It takes around 2.11 eV to lift an electron across the gap of EuAgSeF. Another example is NbO2F, with a gap of 3.2 eV.